| composition | unit cell, measured |
|---|---|
| SeO2 (P42/mbc) | a = 8.35 Å, c = 5.05 Å, 14.7 Å³ per atom |
| CuCSN (Pbca) | a = 6.66 Å, b = 10.99 Å, c = 7.22 Å, 16.5 Å³ per atom |
| Cu3Bi(SeO3)2O2I (Pmmn, orthorhombic Pmmn, 300 K) | a = 6.44 Å, b = 9.75 Å, c = 7.38 Å |
| Ba2Co9O14 (R-3m, 293 K) | a = 5.7 Å, c = 28.92 Å, 10.8 Å³ per atom |
| Fe3Se4 (C2/m) | 17.7 Å³ per atom |
| K2Cr2AsHO10 (P32, 294 K) | a = 7.7 Å, c = 14.62 Å, 15.6 Å³ per atom |
| NdYbSe3 (Cmcm) | a = 4 Å, b = 13.05 Å, c = 9.86 Å |
| Yb2Ge2O7 (P41212) | a = 6.75 Å, c = 12.26 Å |
| PbC6O4N2H6 (P21/c, 298 K) | 11.4 Å³ per atom |
| Cs2NaScI6 (Fm-3m, 298 K) | a = 11.92 Å |
| Mg6Si7Ni16 (Fm-3m, powder) | a = 11.32 Å |
| Mn3As2O8 (P21/c, 293 K) | 13.0 Å³ per atom |